The bandgap is 2.32 eV for Cu2EuGeS4, 0 eV for BaAlGe, 2.59 eV for germanium diiodide (GeI2), 3.18 eV for Li2Mg2Ge2S6, 0.2 eV for GeSbBiTe4, 0 eV for IrGe, 0.7 eV for Si0.046Ge0.945Sn0.009, 1.41 eV for Cu2.10Zn1.02Ge0.77Si0.20Se4, 1.59 eV for Cu6GeWSe8 and 0.2 eV for Ge(BiTe2)2.